Some typical values of the band gap are 0.43 eV for Th3As4, 2.08 eV for MnAs3H4S6N, 0 eV for Nb3As, 0 eV for UAsTe, 2.5 eV for As4S4, 1.7 eV for ZnSiAs2, 0 eV for UAsSe, 0.72 eV for Ga0.5In0.5As, 0.92 eV for ZnAs2 and 2.1 eV for Hg3AsSe4Br.